Values from experiment

- SnSe (Pnma): unit cell (lab-measured) a = 11.52 Å, b = 4.16 Å, c = 4.45 Å